Values from experiment

composition	unit cell (experimental)
Ce2Ti2O7 (P21)	a = 7.76 Å, b = 5.51 Å, c = 12.99 Å
NaH4CNO2 (P21/c)	11.47 Å³ per atom
Ge0.964Sn0.036 (Fd-3m, 69 nm, 295 K)	a = 5.683 Å
Fe2.1V0.9Al (Fm-3m, 50 K)	a = 5.753 Å